Table 4. Energy gap of some solids
Material	Eg (eV)
Y3GaS6	2.88
La3Ga5.5Nb0.5O14	3.95
gallium monosulfide	2.5
Ga2.5As1.5Se1.5	1.6
LaGa2	0
AgGaSnSe4	1.7